Experimental results

compound, source, ordered moment [μB]
"YCo5 (P6/mmm, for Co)", lab-measured, 1.8
"TbCo4B (P6/mmm, for Co)", lab-measured, 0.6
"Co0.96Ta3S6 (P6322, for Co, 3 K)", lab-measured, 1.3
"CaMnBi2 (P4/nmm, powder, for Mn, 10 K)", lab-measured, 3.7
"U2Ni2In (P4/mbm, for U)", lab-measured, 0.92
"NdMnAsO (P4/nmm, at 1.6 K, by neutron diffraction, on a powder, for Mn)", lab-measured, 3.7
"UPd2Ge2 (I4/mmm, powder, for U, 4.2 K)", lab-measured, 2
"PbCrO3 (Pm-3m, powder, cubic perovskite, for Cr)", lab-measured, 2.2
"CsCoCl3 (P63/mmc, extrapolated to 0 K, by neutron diffraction, on a single crystal, for Co)", lab-measured, 3.1
"Fe2.9GeTe2 (P63/mmc, hexagonal layered, for Fe, 1.5 K)", lab-measured, 1.6
"Nd2Fe15Ga2 (R-3m, for Fe, 25 K)", lab-measured, 2.1
"Sr2MnCuSeO3 (P4/nmm, powder, for Mn)", lab-measured, 3.8
"TbMgPb (I4/mmm, powder, for Tb, 2 K)", lab-measured, 8.1
"Cu0.972Mg0.028GeO3 (Pmma, for Cu, 1.3 K)", lab-measured, 0.36
"FeP (Pnma, MnP-type orthorhombic, helimagnetic, for Fe)", lab-measured, 0.37
"PrCuAs2 (P4/nmm, powder, ZrCuSi2 type, for Pr, 0.4 K)", lab-measured, 1.2
"TmS (Fm-3m, powder, for Tm, 1.7 K)", lab-measured, 4
"Ba2LuRuO6 (Fm-3m, powder, for Ru)", lab-measured, 2.1
"CeTe2 (P4/nmm, powder, for Ce)", lab-measured, 0.98
"Nd3RuO7 (P21/m, powder, low-temperature monoclinic, for Nd, 1.5 K)", lab-measured, 2.7
"Cr0.847Fe0.153 (Im-3m, for Cr, 4.2 K)", lab-measured, 0.16
"USiPd (Pnma, powder, for U, 3.5 K)", lab-measured, 1.4
"PrAgSb2 (P4/nmm, powder, for Pr, 1.4 K)", lab-measured, 3
"SrMnO3 (Pm-3m, for Mn, 77 K)", lab-measured, 2.6
"CeAl (Cmcm, by neutron scattering, on a polycrystal, for Ce)", lab-measured, 1.7
"CaMn2Sb2 (P-3m1, for Mn)", lab-measured, 3.4
"TbInAu (P-62m, give or take 0.1, by neutron diffraction, for Tb)", lab-measured, 7.8
"RbMnF4 (P21/c, powder, for Mn, 1.5 K)", lab-measured, 3
"Sr2CuWO6 (I4/m, powder, for Cu, 3 K)", lab-measured, 0.57
"CeRhIn4.84Sn0.16 (P4/mmm, tetragonal HoCoGa5-type, for Ce)", lab-measured, 0.49
"URh2Si2 (I4/mmm, powder, for U, 4.2 K)", lab-measured, 2
"CoNb4Se8 (P63/mmc, 2x2 ordered Co-intercalated 2H-NbSe2, for Co, 5.6 K)", lab-measured, 1.4